How wide is the band gap in GeAs? It's around 0.8 eV. $E_g$(Cu2ZnSn0.1Ge0.9S4) = 2.2 eV.